Measured properties

KSb2 (C2/m, 120 K) by measurement -> unit cell a = 14.055 Å, b = 4.233 Å, c = 7.053 Å
BeH8N2F4 (Pna21, 163 K) by measurement -> unit cell a = 15.017 Å, b = 5.876 Å, c = 10.418 Å, 7.66 Å³ per atom